TbV₂BiO₈ is a semiconductor. Its band gap is about 2.62 eV. The valence and conduction bands of Sr₂YTaO₆ are separated by 4.7 eV. The band gap is 4.6 eV in La₃TaO₇, against 0.53 eV in TaFeSb.